Nd4(GeS4)3
Band gap: 2.62 eV

RhGe4
Band gap: 0 eV

Mo3Ge
Band gap: 0 eV

SrCdGeSe4
Band gap: 1.9 eV

LaPd2Ge2
Band gap: 0 eV

Cu2SrGeS4
Band gap: 2.8 eV